The bandgap of Na₂IrO₃ is approximately 0.42 eV. The accepted value for the bandgap of Rb₃Na(MoO₄)₂ is approximately 4.84 eV. NaBi(WO₄)₂ has a 3.47 eV bandgap. NaCl is an insulator with a bandgap of 8.7 eV. It takes 1.0 eV to lift an electron across the bandgap of Na₂KSb. Another example is Na₆Si₃S₈O, with a bandgap of 3.57 eV.